LaOF (R-3m, powder): Nearest O-O distance in tetragonal P4/nmm LaOF at room temperature, shorter than the 2.949 A refined for rhombohedral R-3m LaOF in the same work by measurement -> value 2.8883 A